How wide is the energy gap in Ge₃Bi₂Te₆? It's about 0.24 eV.

ZnBi₁₂O₂₀ has a wider energy gap (2.69 eV) than BiMnVO₅ (1.8 eV).

Cs3Sb0.48Bi1.52Cl9 is a semiconductor. Its energy gap is 2.88 eV.

Bi₃Fe has an energy gap of 0 eV. It is a metal.

Eg(Bi0.3Sb1.7Te3) = 0.2 eV.